As measured, LaSF (P4/nmm, powder) is found to have a unit cell of c = 6.99 Å.
Mg2SiO4 (Pnma, 298 K) was studied experimentally, and its unit cell equals a = 10.19 Å, b = 5.98 Å, c = 4.75 Å, 10.3 Å³ per atom.
Tb4PdGa12 (Im-3m) was studied experimentally, and its unit cell equals a = 8.59 Å.
RbNa7Co2O6 (C2/m) was studied experimentally, and its unit cell equals 15.9 Å³ per atom.
Nd3CoGaS7 (P63, powder) was studied experimentally, and its unit cell equals a = 9.82 Å.
SrCoO2.5 (Ima2, brownmillerite) was studied experimentally, and its unit cell equals a = 5.47 Å, b = 5.57 Å, c = 15.74 Å.
As measured, La0.8Eu0.2NiO3 (R-3c, 295 K) is found to have a unit cell of a = 5.44 Å, c = 13.14 Å.
Co2P3H14C4N2O12 (C2/c, 293 K) was studied experimentally, and its unit cell equals 9.6 Å³ per atom.
As measured, FeCo (Pm-3m) is found to have a unit cell of a = 2.86 Å, 11.7 Å³ per atom.
TiSnO3 (R-3, powder) was studied experimentally, and its unit cell equals a = 5.08 Å.
As measured, Dy(HO)3 (P63/m) is found to have a unit cell of a = 6.29 Å, c = 3.58 Å.
As measured, Nd2PdGe6 (Cmce) is found to have a unit cell of a = 8.28 Å, b = 8.13 Å, c = 21.91 Å.
NaSi0.75Ge0.25 (C2/c) was studied experimentally, and its unit cell equals a = 12.19 Å, b = 6.58 Å, c = 11.18 Å.
As measured, TlTaF6 (R-3, powder) is found to have a unit cell of c = 7.88 Å.
Sn2Co3S2 (R-3m, powder, 298 K) was studied experimentally, and its unit cell equals a = 5.36 Å, c = 13.17 Å.
As measured, Pr2MgNi2 (P4/mbm) is found to have a unit cell of a = 7.54 Å.